Take the band gap of Rb₄GeP₄Se₁₂ to be 2.0 eV. LaPd₂Ge₂ is a metallic conductor, and has no band gap. The band gap is 3.0 eV in K₄GeP₄S₁₂, against 2.06 eV in NaGe₃P₃.